SrLiAl3N4 exhibits a band gap of 4.7 eV. The conduction band of Zn2NCl lies around 3.21 eV above its valence band.